Table 9. Band-gap energy of some solids
Material	$E_g$ (eV)
mercury dibromide (HgBr2)	3.6
Cs2HgSe2(H2O)2	2.4
mercury(II) bromide iodide	2.7
CsHgSbSe3	1.65
Tl2Hg3Te4	0.9
holmium vanadate (HoVO4)	3.79